$E_g$(K₂Cu₂ThS₄) = 2.17 eV.

$E_g$(CuBi₂O₄) = 1.75 eV.

For KCu₄Se₃, the band gap is zero.

For Cu2GeS1.2Se1.8, the band gap is 1.26 eV.

Cu₃Cd₂In₃S₈ is characterized by a band gap of about 1.43 eV.

CeCuAl₃ is metallic, so its band gap is 0 eV.

LiCu₃TiTe₄ is a semiconductor with a band gap of 1.34 eV.

SrTmCuS₃ possesses a band gap of 2.57 eV.

CuTeI's band gap is 1.4 eV.

CuAlGaO₄ is a semiconductor whose band gap is 1.87 eV.